Reported measurements

By experiment, one obtains for C18H32N2O4Zn (P2/c, 106 K) a unit cell of b = 5.455 Å.
Measurements on RbGa3 (I-4m2) yield a unit cell of c = 15 Å.
By experiment, one obtains for YbSmSe3 (Cmcm) a unit cell of a = 3.978 Å, b = 13.04 Å, c = 9.86 Å, 25.57 Å³ per atom.
By experiment, one obtains for La16Al13 (P-62m) a unit cell of a = 9.166 Å, c = 11.224 Å, 28.16 Å³ per atom.
By experiment, one obtains for UIr3 (Pm-3m, powder) a unit cell of a = 4.037 Å.
By experiment, one obtains for Zn0.89Pb0.11Cr2Se4 (Fd-3m, doped, cubic spinel, 293 K) a unit cell of a = 10.495 Å.
By experiment, one obtains for Al2SiO5 (P-1) a unit cell of 9.13 Å³ per atom.
Measurements on LaCrO3 (Pnma, orthorhombic perovskite, Pbnm setting, 300 K) yield a unit cell of a = 5.513 Å, b = 5.476 Å, c = 7.759 Å.